B4LuRu4 is a metal (E_g = 0 eV).

FeB has a band gap of 0 eV. It is a metal.

DyNi2B2C is metallic, so its band gap is 0 eV.

Li2Pt3B has a band gap of 0 eV. It is a metal.